Measured properties

- TbNiAl3 (Pnma, polycrystal): unit cell (measured) c = 10.633 Å
- BaFe2S3 (Cmcm, powder, orthorhombic ladder structure, 295 K): unit cell (measured) a = 8.787 Å, b = 11.225 Å, c = 5.288 Å
- GdHTe (P-6m2): unit cell (measured) a = 4.041 Å
- TlBS2 (R-3m): unit cell (measured) a = 9.891 Å, c = 17.412 Å, 20.49 Å³ per atom
- LaTiO3 (Pnma, powder, 293 K): unit cell (measured) b = 7.915 Å
- La2ZnIrO6 (P21/c, powder, monoclinic double perovskite, P21/n setting, 300 K): unit cell (measured) a = 5.591 Å, b = 5.687 Å, c = 7.931 Å
- Ca0.84Tb1.16CoO4 (Cmce): unit cell (measured) b = 11.778 Å
- La4Se3O4 (Amm2): unit cell (measured) b = 4.094 Å
- SrAg1.9Si2.1 (I4/mmm): unit cell (measured) a = 4.377 Å, c = 10.452 Å
- LiAlTe2 (I-42d): unit cell (measured) c = 11.64 Å
- TiAs (P63/mmc, powder): unit cell (measured) a = 3.64 Å, c = 12.06 Å
- NbSeI (F-43m): unit cell (measured) a = 10.76 Å, 25.95 Å³ per atom
- TlInS2 (P63/mmc): unit cell (measured) a = 3.83 Å, c = 14.88 Å, 23.63 Å³ per atom
- RbWF6 (R-3, powder): unit cell (measured) a = 7.72 Å
- CuH5C5O6 (P21/c, 298 K): unit cell (measured) 10.19 Å³ per atom
- SmFeO3 (Pnma, powder, 301 K): unit cell (measured) c = 5.398 Å
- Ba3CdIr2O9 (C2/c, powder, monoclinically distorted 6H perovskite, 300 K): unit cell (measured) a = 5.899 Å, b = 10.197 Å, c = 14.741 Å
- Ca3B2O6 (R-3c): unit cell (measured) a = 8.638 Å, c = 11.849 Å, 11.60 Å³ per atom
- BaHgSn (P63/mmc): unit cell (measured) c = 9.721 Å
- H4PbC4O4 (P21/c, 303 K): unit cell (measured) 10.44 Å³ per atom
- Ba2ScPaO6 (Fm-3m, powder): unit cell (measured) a = 8.549 Å
- Eu0.850Ba0.150O (Fm-3m): unit cell (measured) a = 5.2 Å
- Lu2Zn17 (R-3m): unit cell (measured) a = 8.922 Å, c = 13.102 Å, 15.85 Å³ per atom
- VPH6NO6 (P21, 298 K): unit cell (measured) 9.38 Å³ per atom
- KLuW2O8 (C2/c, 293 K): unit cell (measured) 12.85 Å³ per atom
- CdCu2SnSe4 (I-42m): unit cell (measured) a = 5.834 Å, c = 11.404 Å, 24.26 Å³ per atom
- SrLuCuS3 (Cmcm, powder): unit cell (measured) a = 3.911 Å, b = 12.95 Å, c = 10.021 Å
- TbHSe (P-6m2): unit cell (measured) a = 3.852 Å
- Pr2Te4O11 (C2/c): unit cell (measured) 14.89 Å³ per atom
- ZrTe (Pnma, 293 K): unit cell (measured) a = 7.391 Å, b = 3.772 Å, c = 6.943 Å, 24.20 Å³ per atom
- TmIr (Pm-3m): unit cell (measured) a = 3.353 Å, 18.85 Å³ per atom
- Ti0.95Ga0.05 (P63/mmc, hcp alpha Ti solid solution): unit cell (measured) a = 2.94 Å, c = 4.686 Å